For Cu3LiSn2O6, the gap is 2.2 eV. Consider Cu3NbS3.4Se0.6, which has a gap of about 2.44 eV. With a gap of 1.8 eV, CuBi(WO4)2 is a semiconductor. Take the gap of NbCu3Se4 to be approximately 2.14 eV. CuInTe2 is a semiconductor whose gap is about 0.95 eV. The conduction band of Cu1.95Zn1.00Ge0.37Si0.64Se4 lies 1.78 eV above its valence band.